Reported measurements

compound, source, unit cell
"Os (P63/mmc, powder, hexagonal close-packed, 300 K)", lab-measured, "a = 2.733 Å, c = 4.318 Å"
CsB5O8 (Pbca), lab-measured, "a = 8.431 Å, b = 21.41 Å, c = 8.697 Å, 14.02 Å³ per atom"
"NaV3O8 (P21/m, powder)", lab-measured, "b = 3.61 Å, c = 7.345 Å"
"BaNdSn2S6 (Pmc21, 153 K)", lab-measured, "a = 4.01 Å, b = 19.761 Å, c = 11.841 Å, 23.46 Å³ per atom"
Li0.084Ni0.916O (Fm-3m), lab-measured, a = 4.164 Å
"Co2Ge (Pnma, orthorhombic Co2Si-type)", lab-measured, "a = 5.02 Å, b = 3.82 Å, c = 7.26 Å"
Zn2AsHO5 (P-1), lab-measured, "a = 5.638 Å, b = 5.827 Å, c = 6.692 Å"
Sr2IN (R-3m), lab-measured, "a = 4.01 Å, c = 23.114 Å, 26.83 Å³ per atom"
"Mn(ReO4)2 (P-3, powder)", lab-measured, "a = 5.86 Å, c = 6.07 Å"
Er2SiO5 (P21/c), lab-measured, "a = 8.996 Å, b = 6.833 Å, c = 6.65 Å"
TlNi2Se2 (I4/mmm), lab-measured, "a = 3.866 Å, c = 13.41 Å, 20.04 Å³ per atom"
Cu2.03Zn1.04Ge0.66Si0.31Se4 (I-4), lab-measured, "a = 5.6 Å, c = 10.999 Å"
"Ca2Nd8(SiO4)6O2 (P63/m, powder, hexagonal oxyapatite, 295 K)", lab-measured, "a = 9.524 Å, c = 7.022 Å"
NiH12Cl2O6 (C2/m), lab-measured, 9.55 Å³ per atom
"C8H6I (R-3m, 294 K)", lab-measured, "a = 8.977 Å, c = 15.364 Å, 11.92 Å³ per atom"
"EuPd1.944Au0.056Si2 (I4/mmm, 295 K)", lab-measured, "a = 4.246 Å, c = 9.866 Å"